The energy gap of Pb3Se2Br2 (1.48 eV) is narrower than that of PbSnF4 (3.5 eV).

YPd2Pb is a metal, with no energy gap.

Another example is Pb0.97Ge0.03Se, with an energy gap of 0.25 eV.